For Bi₂GaNbO₇, Eg = 2.75 eV. For BiNiO₃, Eg = 1.1 eV.